Reported measurements

- NaO3 (Imm2, powder): unit cell (measured) b = 5.271 Å
- FeCoSn (P63/mmc, polycrystal, 295 K): unit cell (measured) a = 4.173 Å, c = 5.195 Å
- InSe (R3m, gamma polytype, rhombohedral): unit cell (measured) a = 4.002 Å, c = 24.961 Å
- GaPO4 (C2221, powder): unit cell (measured) a = 6.988 Å, b = 6.962 Å, c = 6.877 Å
- YMnFeSi2 (I4/mmm): unit cell (measured) a = 3.921 Å, c = 10.129 Å
- AgSbS2 (Cc): unit cell (measured) 23.17 Å³ per atom
- Ti8Se3 (C2/m): unit cell (measured) 16.65 Å³ per atom
- Rb2TaAgS4 (Fddd): unit cell (measured) a = 5.953 Å, b = 13.56 Å, c = 23.5 Å, 29.64 Å³ per atom
- C4H10BON2Cl (P-1, 173 K): unit cell (measured) 10.04 Å³ per atom
- LaTaO4 (Cmc21): unit cell (measured) a = 3.931 Å, b = 14.793 Å, c = 5.618 Å, 13.61 Å³ per atom
- NbNiAs2 (Pnma): unit cell (measured) a = 5.624 Å, b = 3.51 Å, c = 12.496 Å, 15.42 Å³ per atom
- HoRh2Si2 (I4/mmm): unit cell (measured) a = 4.015 Å, c = 9.89 Å